Reported measurements

composition & method & unit cell \\
\hline
NdZn2 (Imma) & experiment & a = 4.597 Å, b = 7.408 Å, c = 7.555 Å, 21.44 Å³ per atom \\
YCo5 (P6/mmm) & experiment & a = 4.93 Å, c = 3.96 Å \\
Nb2H8C5Cl8O5 (P21/c, 173 K) & experiment & 15.98 Å³ per atom \\
(Ta0.6Ti0.4)3AlC2 (P63/mmc) & experiment & a = 3.108 Å, c = 18.648 Å \\
C5H11O2N (P21, 120 K) & experiment & 7.97 Å³ per atom \\
C3N4 (I-42m) & experiment & a = 3.468 Å, c = 6.897 Å \\
TmRhSn (P-62m) & experiment & a = 7.537 Å, c = 3.69 Å \\
CuAl0.4Ga0.6Te2 (I-42d, film) & experiment & c = 11.977 Å \\
BaSF (C2/m, 293 K) & experiment & a = 6.101 Å \\
LaSi3Ir (I4mm) & experiment & a = 4.282 Å, c = 9.838 Å, 18.04 Å³ per atom \\
CrTe (P63/mmc, 295 K) & experiment & a = 3.97 Å, c = 6.19 Å \\
CeRhAl4Si2 (P4/mmm, powder, tetragonal KCu4S3 type, 20 K) & experiment & a = 4.218 Å, c = 8.01 Å \\
K2Fe2S3O12 (P213, 293 K) & experiment & a = 10.005 Å, 13.18 Å³ per atom \\
Na2Sb4O7 (C2/c) & experiment & 17.61 Å³ per atom \\
C14H14CuN4O8 (P-1, 130 K) & experiment & 9.10 Å³ per atom \\
Zn0.91Al0.09O (P63mc) & experiment & a = 3.245 Å, c = 5.195 Å \\